Mo0.5Ru0.5
Band gap: 0 eV

molybdenum(IV) selenide
Band gap: 1.1 eV

LiMo6S8
Band gap: 0 eV

Mo6Te8
Band gap: 0 eV

lanthanum(III) molybdate (La2Mo3O12)
Band gap: 3.6 eV

MoRh2
Band gap: 0 eV

molybdenum diarsenide (MoAs2)
Band gap: 0 eV

Gd2MoO6
Band gap: 3.28 eV

GaMo3
Band gap: 0 eV

silver(I) molybdate
Band gap: 3.38 eV